Table 2. Band gap of some solids
Material	Eg (eV)
MoH2Te2O8	3.39
Pb0.93Sn0.07Te	0.16
Ga2Se0.3Te2.7	1.15
Bi2TeO5	3.21